| Crystal | Eg (eV) |
|---|---|
| Zn3In2S6 | 2.81 |
| Zn0.1Cd0.9Te0.1S0.9 | 2.16 |